According to lab measurements, GdMgSn (I4/mmm, powder) has a unit cell of a = 4.41 Å, c = 15.93 Å.
In the laboratory, Ti0.836Nb0.228Al0.936 (P4/mmm) shows a unit cell of c = 4.07 Å.
In the laboratory, NdP5O14 (P21/c, 340 K) shows a unit cell of 12.8 Å³ per atom.
In the laboratory, InGaZn3O6 (R-3m, powder) shows a unit cell of a = 3.29 Å, c = 41.59 Å.
In the laboratory, K0.17Na0.83NbO3 (R3c, 150 K) shows a unit cell of a = 5.54 Å, c = 13.76 Å.
According to lab measurements, Cu2ZnSnSe4 (I-4, powder, 295 K) has a unit cell of a = 5.7 Å, c = 11.34 Å.
In the laboratory, Ce2BiO2 (I4/mmm) shows a unit cell of a = 4.03 Å, c = 13.74 Å, 22.4 Å³ per atom.
According to lab measurements, CaGaAu3 (Pa-3, 273 K) has a unit cell of a = 9.09 Å, 18.8 Å³ per atom.